What is the gap of CuInS0.4Se1.6? It is around 0.99 eV.

CeCu₂Si₂ is a metal ($E_g$ = 0 eV).